Another example is Cu2BaSnS4, with a band gap of 1.95 eV.

CuIn5S8 is characterized by a band gap of about 1.3 eV.

The band gap of Li2TeS3 is 1.95 eV.

Ba2In2Si3O10S's band gap is around 4.64 eV.

The conduction band of Sr18Ge9O5S31 lies 3.61 eV above its valence band.

K3Ta2AsS11 is known to have a band gap of about 2.21 eV.

CdYb2S4 possesses a band gap of 2.5 eV.

BaHgSnS4 possesses a band gap of about 2.77 eV.

For SnS1.76Se0.24, $E_g$ = 1.95 eV.

For Ti5S, the band gap is zero.